Another example is IrSb₂, with a band gap of approximately 0.98 eV. KSb possesses a band gap of approximately 0.9 eV.